Mg₂SiO₄ exhibits a bandgap of about 8.7 eV. CsVO₃ is a wide-gap material whose bandgap is 3.1 eV.